What is the band gap of Gd₂InSbO₇? It is around 2.9 eV. GaAs0.2Sb0.8 is a semiconductor with a band gap of 0.68 eV.